Band gap
- PrScO₃: 4.74 eV
- ScV0.6P0.4O4: 3.2 eV
- ScPdGe: 0 eV
- ScCuS₂: 2.05 eV
- CeScO₃: 2.91 eV
- ScAlAu₂: 0 eV